Cu2BaGeS4 has a 2.49 eV bandgap. How wide is the bandgap in BaAl2B2O7? It's 6.19 eV.